Energy gap
- Rb2CdP2Se6: 2.58 eV
- RbPbPSe4: 2.07 eV
- AlPO4: 8.1 eV
- Cs2SnP2Se6: 2.06 eV
- LaCd3P3: 0.73 eV
- Pb2P2S6: 2.57 eV